Another example is Cu2ZnSnS1.84Se2.16, with an energy gap of 1.27 eV.

Another example is MnZn(GeN2)2, with an energy gap of approximately 2.6 eV.

ZnGa2Te4's energy gap is around 1.35 eV.

Sr2ZnSn2OS6 is characterized by an energy gap of 3.52 eV.

V2Zn3O8 (Eg = 2.96 eV) is a semiconductor.

The energy gap in ZnSnP2 (chalcopyrite) amounts to 1.66 eV.

For Zn3(PS4)2, the energy gap is 3.3 eV.

The energy gap is 1.86 eV in ZnLa2Se4, against 1.58 eV in Cd0.877Zn0.123Te.

Zn3As2 is characterized by an energy gap of around 0.93 eV.